Measured properties

Q: What Curie temperature has been measured for Ni2MnIn (Fm-3m, roughly, of the Mn moments, for Mn)?
A: 315 K.